CsInSe2 is a semiconductor with a band gap of around 2.81 eV. The band gap is 3.33 eV in CsBa2GeS4Cl, against 2.91 eV in CsEuCl3. How wide is the band gap in Cs3AuP2Se8? It's 2.24 eV.